- NdNiO2 (P4/mmm, powder, infinite-layer tetragonal, 300 K): unit cell (measured) a = 3.928 Å, c = 3.279 Å
- Sn5B2Ir6 (P-62m): unit cell (measured) a = 6.59 Å, c = 5.592 Å, 16.18 Å³ per atom
- BaB2Se6 (Cmce): unit cell (measured) a = 11.326 Å, b = 7.659 Å, c = 10.315 Å, 24.85 Å³ per atom
- ZnO (P63mc, 298 K): unit cell (measured) a = 3.249 Å, c = 5.206 Å, 11.90 Å³ per atom
- CaV2P2H8O14 (P1): unit cell (measured) 9.39 Å³ per atom
- FeB (Pnma, powder): unit cell (measured) a = 5.505 Å
- MgGeO3 (C2/c, 293 K): unit cell (measured) 10.88 Å³ per atom
- GdSi2 (I41/amd): unit cell (measured) a = 4.044 Å, c = 13.802 Å
- CaCoP2O7 (P-1): unit cell (measured) 11.65 Å³ per atom
- ZrBr (R-3m, powder): unit cell (measured) a = 3.503 Å, c = 28.071 Å
- CaMg3SiN4 (I41/a, 293 K): unit cell (measured) a = 11.424 Å, c = 13.445 Å, 12.18 Å³ per atom
- Mg3Au (P-3c1): unit cell (measured) a = 8.072 Å, c = 8.488 Å, 19.96 Å³ per atom
- NdFeAsO (P4/nmm, powder, tetragonal ZrCuSiAs type, 175 K): unit cell (measured) a = 3.961 Å, c = 8.572 Å
- BH7N2 (Pbcn, 95 K): unit cell (measured) a = 12.974 Å, b = 5.07 Å, c = 9.507 Å, 7.82 Å³ per atom
- CaZnGe2O6 (C2/c, 298 K): unit cell (measured) 12.01 Å³ per atom
- HgS (F-43m): unit cell (measured) a = 5.852 Å, 25.05 Å³ per atom